| formula | unit cell, experimental |
|---|---|
| NaCrSi2O6 (C2/c) | 10.46 Å³ per atom |
| LaCd2Ni (Cmcm) | a = 4.272 Å, b = 9.948 Å, c = 8.165 Å |
| Pb0.20Sn0.80S0.92 (Pnma, film) | a = 11.315 Å, b = 4 Å, c = 4.26 Å |
| SrFe0.9V0.1O2.8 (Pm-3m, 295 K) | a = 3.895 Å |
| Ni2SbTe2 (P63/mmc) | a = 3.903 Å, c = 15.634 Å |
| LiO2 (Pnnm) | a = 3.992 Å, b = 4.877 Å, c = 2.961 Å, 9.61 Å³ per atom |
| WO3 (P21/c) | b = 7.53 Å |
| Zn2V2O7 (C2/c, powder, alpha, monoclinic, 300 K) | a = 7.428 Å, b = 8.329 Å, c = 10.089 Å |
| K4V6Te3O24 (R-3c, 293 K) | a = 9.707 Å, c = 42.701 Å, 15.70 Å³ per atom |
| Ca3Cu2(ClO2)2 (I4/mmm, powder) | a = 3.861 Å, c = 21.349 Å |
| NaGaSi2O6 (C2/c, 295 K) | 10.43 Å³ per atom |
| RbPO3 (P21/c) | 16.50 Å³ per atom |